[lab-measured] CoI2 (P-3m1): melting point = 788 K
[lab-measured] Dy2O3 (Im-3m): melting point = 2680 K
[lab-measured] CuAu (Fm-3m): melting point = 1180 K
[lab-measured] Ir (Fm-3m): melting point = 2720 K
[lab-measured] Zr5Ge3 (P63/mcm): melting point = 2600 K
[lab-measured] Y2Fe17 (P63/mmc): melting point = 1670 K
[lab-measured] Rb3NdBr6 (Fm-3m): melting point = 998 K
[lab-measured] BaPt5 (P6/mmm): melting point = 2120 K
[lab-measured] C13H16Ru (P212121): melting point = 302 K
[lab-measured] GdCd (Pm-3m): melting point = 1440 K
[lab-measured] Sr(NO3)2 (Pa-3): melting point = 878 K
[lab-measured] V2O5 (Pmmn, powder): melting point = 941 K
[lab-measured] Na3AlF6 (Fm-3m): melting point = 1280 K
[lab-measured] GdVO4 (I41/amd): melting point = 2070 K
[lab-measured] Re (P63/mmc): melting point = 3460 K
[lab-measured] CrB2 (P6/mmm): melting point = 2470 K